LaI2 is a metal ($E_g$ = 0 eV).

LaNi is a metallic conductor, and has no band gap.

$E_g$(LaHfO2N) = 3.35 eV.

The conduction band of LaFS0.81Se0.19 lies 2.53 eV above its valence band.

The band gap in LaS1.86Se0.14 amounts to 2.5 eV.

LaNi2 is a metal ($E_g$ = 0 eV).